Trichromium silicide is a metallic conductor, and has no band gap. SrAuSi₃ has no band gap: it is a metal. For lanthanum disilicide, the band gap is zero. CZSiS's band gap is about 3.04 eV. The band gap of Fe₃Sc₂Si₅ is 0 eV, as it is metallic. Na₂SrSiS₄ has a 3.87 eV band gap. The band gap of trimanganese silicide is 0 eV, as it is metallic. The conduction band of zinc selenide lies approximately 2.7 eV above its valence band. LaMo₆Se₈ is a metallic conductor, and has no band gap. Tl₄PbSe₃ has a band gap of 0.34 eV.